Table 3. Band gap of some solids
Material	E_g (eV)
C4H10N2O4	5.1
NiC2(SN)2	2.5
PrB2Rh2C	0
LuB2C2	0
CdHgC4(SN)4	3.27
naphthalene	5.0
iron carbide (Fe3C)	0
Nb2AlC	0
titanium silicocarbide (Ti3SiC2)	0
C2ReW	0